LaTiO₃ is a narrow-gap material. Its energy gap is around 0.2 eV. LaS1.86Se0.14 is characterized by an energy gap of 2.5 eV. For La₅Ti₂AgS₅O₇, the energy gap is around 2.2 eV. What is the energy gap of LaRh₃B? It has none, as it is a metal.